Values from experiment

ZnTe (F-43m, 5 K): Ionisation energy of the substitutional Ag acceptor on the Zn site in ZnTe: the level lies this far above the valence-band maximum (dilute doping, 5 K) by measurement -> value 122.18 meV
CdSiAs2 (I-42d): Depth of the donor level in In-doped n-type CdSiAs2, measured from the conduction-band edge (positive means below the edge); attributed to In on a Cd site; doping-level amount of In, concentration not stated in the abstract by measurement -> value 630 meV
Bi2Te3 (R-3m, film, 10 K): Energy at 10 K of the main (strong) direct interband critical point at the absorption edge when 27% of the Te in Bi2Te3 is replaced by Se; it rises to about this value from 202 meV in pure Bi2Te3. A weaker direct onset lies below it in both by measurement -> value 400 meV
WS2 (R3m, film, 1 layer): Depth below the conduction band minimum of the lower of the two empty in-gap states of a single neutral S vacancy in monolayer WS2 (positive = below the band edge) by measurement -> value 774 meV
Bi (R-3m, film): Effective thermal gap Eg, from resistivity ~ exp(Eg/2kT), of a Bi/Sb superlattice of 15 A Bi / 1.5 A Sb (period 16.5 A) stacked along the trigonal axis, i.e. (0001) interfaces; random-alloy films of the same average composition give 35-40 meV by measurement -> value 24 meV
Na3Bi (P63/mmc, film, 5 K): Approximate shift of the local Dirac-point energy at Na vacancy sites on the (001) surface of Na3Bi, relative to the mean over the scanned area (positive = upward from the Fermi level, so the vacancy is an acceptor; 24 meV against 20 meV). These are vacancies on the surface Na(2) site, not on the 9-fold Na(1) site in the bulk by measurement -> value 4 meV
CdSe (P63mc, film): Activation energy for thermal quenching, above 100 K, of the 1.35 eV photoluminescence band attributed to the Se vacancy by measurement -> value 130 meV
SiC (F-43m): Ionization energy of the isolated phosphorus donor in 3C-SiC: the depth of its level below the conduction band minimum (positive = inside the gap). The P sits on the Si site; no P on the C site was seen in these samples by measurement -> value 48.1 meV